formula & method & value [muB per transition-metal atom] \\
\hline
Mn2AlB2 (Cmmm, 5 K): Net saturation moment at 5 K, averaged over Mn and Fe atoms, with 64% of the Mn replaced by Fe & experiment & 0.57 \\